[experimental] Gd3Fe5O12 (Ia-3d): unit cell = a = 12.47 Å, 12.12 Å³ per atom
[experimental] Li6Si2O7 (P-421m): unit cell = a = 7.715 Å, c = 4.88 Å, 9.68 Å³ per atom
[experimental] C10H10Cl2N2Pd (P-1, 150 K): unit cell = 11.40 Å³ per atom
[experimental] LaVO3 (P21/c): unit cell = 12.05 Å³ per atom
[experimental] Fe3C (Pnma, 340 K): unit cell = a = 5.084 Å, b = 6.759 Å, c = 4.518 Å, 9.70 Å³ per atom
[experimental] Ba2CuTe0.9W0.1O6 (P-1, triclinic hexagonal-perovskite derivative, 1.55 K): unit cell = a = 5.707 Å, b = 5.849 Å, c = 10.255 Å
[experimental] CH3O2N3S (P-1, 120 K): unit cell = 11.45 Å³ per atom
[experimental] Ba3TmB3O9 (P63cm): unit cell = a = 9.395 Å, c = 17.476 Å, 13.92 Å³ per atom